{"formula": "KCeS2 (R-3m, along c): c-axis ESR g factor of the Ce3+ ground doublet when La replaces 95% of the Ce in KCeS2 (the dilute limit: isostructural KLaS2 with 5% Ce). It is lower than the roughly 0.6 inferred for pure KCeS2 from its c-axis saturation moment of 0.30(5) Bohr magnetons per Ce; the saturated moment per Ce is g/2 Bohr magnetons", "source": "measured", "value [dimensionless (g factor)]": 0.47}